Laboratory data

[experimental] AgPd (Fm-3m): unit cell = a = 3.977 Å
[experimental] BaY2CuO5 (Pnma, 293 K): unit cell = a = 12.175 Å, b = 5.659 Å, c = 7.129 Å, 13.64 Å³ per atom
[experimental] Mn0.62Fe1.38AlB2 (Cmmm): unit cell = a = 2.931 Å, b = 11.029 Å, c = 2.894 Å
[experimental] GdH2 (Fm-3m): unit cell = a = 5.303 Å, 12.43 Å³ per atom
[experimental] Eu2SiN3 (Cmce, 200 K): unit cell = a = 5.423 Å, b = 10.61 Å, c = 11.629 Å, 13.94 Å³ per atom
[experimental] CeAu2Ge2 (I4/mmm, powder, 1.5 K): unit cell = c = 10.407 Å
[experimental] Ca (Fm-3m): unit cell = a = 5.576 Å, 43.34 Å³ per atom
[experimental] YFe10V2 (I4/mmm): unit cell = a = 8.49 Å, c = 4.772 Å
[experimental] I2O3F6 (P21/c): unit cell = 15.40 Å³ per atom
[experimental] H2C4IBrN2 (Pnma, 293 K): unit cell = a = 6.141 Å, b = 6.789 Å, c = 16.071 Å, 16.75 Å³ per atom
[experimental] CeRh6Ge4 (P-6m2, powder, hexagonal, 4 K): unit cell = a = 7.144 Å, c = 3.846 Å
[experimental] Li2B4O7 (I41cd): unit cell = a = 9.47 Å, c = 10.26 Å, 8.85 Å³ per atom
[experimental] NaVO2F2 (P21): unit cell = 12.96 Å³ per atom
[experimental] Tm4.83Ni2In1.17 (I4/mcm): unit cell = a = 7.51 Å, c = 13.171 Å
[experimental] Nd6Mg23C (Fm-3m, 298 K): unit cell = a = 14.453 Å, 25.16 Å³ per atom
[experimental] MnH8SO8 (P21/c, 293 K): unit cell = 9.23 Å³ per atom